| Compound | E_g (eV) |
|---|---|
| Pb14As6S23 | 1.38 |
| Li4CdGe2S7 | 3.6 |
| CeS | 0 |
| Ag3CuS2 | 1.05 |
| C18H14N2O2S2 | 2.46 |
| K4GeP4S12 | 3.0 |